Band gap
- hafnium(IV) selenide (HfSe2): 1.13 eV
- BaHf0.54Zr0.46S3: 1.94 eV
- HfS0.4Se1.6: 1.35 eV
- BaHfN2: 2.17 eV
- BaHf0.45Zr0.55S3: 1.88 eV
- hafnia: 5.8 eV
- hafnium disulphide: 1.96 eV
- Hf3SeS5: 1.73 eV
- K4Hf3Se14: 2.02 eV
- Hg3AsS4Cl: 2.41 eV